Barium dititanate (BaTi2O5) possesses a band gap of 3.4 eV. Another example is ZnBaOS, with a band gap of 3.9 eV. Barium pyrovanadate (Eg = 3.09 eV) is a wide-gap material. BaSrTa2(NO2)2 has a band gap of 1.95 eV. The conduction band of BaCuSeF lies about 3.0 eV above its valence band. Take the band gap of BaGa2SiS6 to be around 3.75 eV. The band gap in BaSi2O2N2 amounts to approximately 6.6 eV. Barium yttrium niobate's band gap is approximately 3.8 eV. Another example is Ba3Zr2S7, with a band gap of 1.28 eV. BaSn3 is metallic, so its band gap is 0 eV.